strontium orthotitanate
Band-gap energy: 3.52 eV

titanium
Band-gap energy: 0 eV